Table 6. Band gap of some solids
Material	Eg (eV)
Pb₂MoO₅	4.25
Na₆Si₃S₈O	3.57